MgSiP₂ has a band gap of approximately 2.03 eV.

For EuFe₂P₂, the band gap is zero.

LiZnP has a 2.04 eV band gap.

What is the band gap of Cs₄GeP₄S₁₂? It is 3.1 eV.

For ZnSiP₂, E_g = 2.1 eV.

The valence and conduction bands of InAs0.76P0.24 are separated by about 0.61 eV.

The band gap in CdAg₂(PS₃)₂ amounts to approximately 2.49 eV.

The band gap in Ga0.51In0.49P amounts to 1.9 eV.

AsOsZr has no band gap: it is a metal.

CeOs₂ is a metal, with no band gap.